| Compound | Energy gap (eV) |
|---|---|
| GaLa3 | 0 |
| Dy3GaS6 | 2.8 |